yttrium platinum borocarbide (YPt2B2C)
Forbidden gap: 0 eV

RbBe2BO3F2
Forbidden gap: 8.18 eV